ytterbium (Yb)
Band gap: 0 eV

CeYbS3
Band gap: 1.3 eV

YbIn5Co
Band gap: 0 eV

ytterbium(III) sulfide (Yb2S3)
Band gap: 2.38 eV